GeTe is known to have a band gap of 0.7 eV.

Cs4GeP4Se12's band gap is around 2.0 eV.

The valence and conduction bands of ZnGeAs2 are separated by approximately 1.15 eV.

For Li4GeS4, the band gap is 4.13 eV.

How wide is the band gap in Cu2GeS2.4Se0.6? It's 1.57 eV.

Li3Ge3Se6 has a 2.08 eV band gap.

What is the band gap of Li2SrGeS4? It is around 3.75 eV.

The accepted value for the band gap of Li2BaGeS4 is about 3.66 eV.

HfGe has a band gap of 0 eV. It is a metal.

Consider Ba3S(GeOS3), which has a band gap of approximately 3.63 eV.